Mercuric bromide is a wide-gap material whose gap is about 3.6 eV. For Hg₃Te₂UCl₆, E_g = 2.6 eV. Take the gap of dimercury diiodide (HgI) to be around 2.37 eV. TlHgCl₃ exhibits a gap of 2.74 eV. E_g(Cd0.277Hg0.723Te) = 0.2 eV. The valence and conduction bands of CsHgBr₃ are separated by 3.0 eV. For Hg₃S₂I₂, the gap is around 2.25 eV. The gap is 1.55 eV in Rb₂Hg₆S₇, against 0.17 eV in Hg0.8Cd0.2Te. Hf0.3Ti0.7Se2's gap is about 0.1 eV.